Reported measurements

formula	highest zone-centre phonon (experimental) [cm⁻¹]
FeOOH (Pnma, alpha, orthorhombic goethite, 300 K)	3082
C6H4N2O4 (P21/c, powder)	3109
RbPtF6 (R-3, powder, 295 K)	639
NiCo2O4 (Fd-3m, powder, cubic inverse spinel)	651
Hg2Cl2 (I4/mmm)	279
MgSiN2 (Pna21, powder, wurtzite-derived orthorhombic)	1026
NaYS2 (R-3m, powder)	279
Ga2O3 (C2/m, at room temperature, by Raman scattering, on a single crystal)	767
TmMnO3 (P63cm, polycrystal, 4 K)	701.8
InP0.67Sb0.33 (F-43m, 295 K)	295
SrO (Fm-3m)	227
Zr0.818Hf0.182SiO4 (I41/amd)	1010
As2Te3 (R-3m, powder, 295 K)	198.3
Cs2AgInCl6 (Fm-3m, powder)	298
CsBH4 (Fm-3m, powder, 295 K)	2287
Co3O4 (Fd-3m, powder, cubic spinel)	688
BiF5 (I4/m, powder, 293 K)	618
LaFeO3 (Pnma, powder, 80 K)	641.9
IrO2 (P42/mnm, rutile)	752
Ta2NiS5 (C2/c, monoclinic low-temperature phase, 35 K)	399.2
Te (P3121, film)	142.2
PbTe (Fm-3m, rock salt, 5 K)	18
CdCO3 (R-3c, powder)	1393
P (P2/c, violet phosphorus, monoclinic)	471